Table 6. Band gap of some solids
Material	$E_g$ (eV)
Zr₃Tl	0
thulium(III) oxide	5.4
thulium(II) telluride (TmTe)	0.3
CsCdTmTe₃	2.01
thulium	0
U₂SnRh₂	0
UPt₂Ge₂	0
UGa₃	0
uranium dialuminide (UAl₂)	0
UNi₂	0